AgAlGeSe4 ($E_g$ = 2.02 eV) is a semiconductor.

Silver orthoarsenate is characterized by a band gap of 1.55 eV.